Experimental results

Experiment gives Li3B5H2O10 (P41212) a unit cell of a = 6.848 Å, c = 14.564 Å, 8.54 Å³ per atom.

Experiment gives FeSiO3 (Pbca, powder, 293 K) a unit cell of a = 5.236 Å.

Experiment gives Co2MnSi (Fm-3m) a unit cell of a = 5.645 Å.

Experiment gives CuH8C5O5 (P21/c, 294 K) a unit cell of 8.87 Å³ per atom.

Experiment gives S3N2O14 (Cc) a unit cell of 13.88 Å³ per atom.

Experiment gives Cs2SO4 (Pnma) a unit cell of a = 8.239 Å, b = 6.256 Å, c = 10.937 Å, 20.13 Å³ per atom.

Experiments find that BaBeF4 (Pnma) has a unit cell of a = 8.859 Å, b = 5.327 Å, c = 7.049 Å, 13.86 Å³ per atom.

Experiment gives Ca3.35Pr0.66Bi3 (I-43d, cubic anti-Th3P4, 200 K) a unit cell of a = 9.623 Å.

Experiments find that ErInAu2 (Fm-3m) has a unit cell of a = 6.864 Å, 20.21 Å³ per atom.

Experiment gives H3CN2O (P21/c, 296 K) a unit cell of 7.96 Å³ per atom.

Experiment gives MgS (F-43m, film) a unit cell of a = 5.619 Å.

Experiments find that BaSi2O5 (Pnma, powder) has a unit cell of a = 13.538 Å, b = 7.696 Å, c = 4.636 Å.

Experiments find that NbN (Fm-3m) has a unit cell of a = 4.379 Å, 10.50 Å³ per atom.

Experiments find that CaV2P2H8O14 (P1) has a unit cell of 9.40 Å³ per atom.

Experiment gives Hg2PCl2 (C2/m) a unit cell of b = 7.977 Å.

Experiment gives Sc6IrTe2 (P-62m, polycrystal, 295 K) a unit cell of c = 3.861 Å.

Experiments find that Ta3N5 (Cmcm) has a unit cell of a = 3.886 Å, b = 10.212 Å, c = 10.262 Å, 12.73 Å³ per atom.

Experiment gives Na3SrLaZnSi6O17 (Pcca) a unit cell of a = 14.27 Å, b = 5.16 Å, c = 19.45 Å, 12.35 Å³ per atom.

Experiment gives C10H7FN2O2 (P21, 293 K) a unit cell of 10.26 Å³ per atom.

Experiments find that In2O3 (Pbcn, powder) has a unit cell of a = 7.929 Å, b = 5.482 Å, c = 5.59 Å.

Experiment gives Rb2Hg7 (P-3m1, powder) a unit cell of a = 6.843 Å, c = 6.577 Å.

Experiments find that Ca(FeAs)2 (I4/mmm, powder) has a unit cell of a = 3.889 Å, c = 11.701 Å.

Experiments find that LuAuSi (P-6m2) has a unit cell of a = 4.267 Å.

Experiment gives Fe3NiPt4 (P4/mmm, 50.3 nm) a unit cell of c = 3.679 Å.

Experiment gives KEr2CuSe4 (Cmcm) a unit cell of a = 4.061 Å, b = 13.748 Å, c = 14.15 Å, 24.69 Å³ per atom.

Experiment gives Ti4Cu2O (Fd-3m, powder) a unit cell of a = 11.435 Å.

Experiments find that C16H6Cl8CrN2O4 (P-1, 296 K) has a unit cell of 14.92 Å³ per atom.

Experiments find that LiYbF4 (I41/a, nanostructure) has a unit cell of a = 5.128 Å, c = 10.581 Å.

Experiment gives BaZrO3 (Pm-3m) a unit cell of a = 4.191 Å, 14.73 Å³ per atom.

Experiment gives Li9Ge4 (Cmcm) a unit cell of a = 4.49 Å, b = 7.87 Å, c = 24.44 Å, 16.61 Å³ per atom.

Experiment gives V8O15 (P-1) a unit cell of a = 5.42 Å.

Experiment gives CdHg(SeCN)4 (I-4) a unit cell of a = 11.658 Å.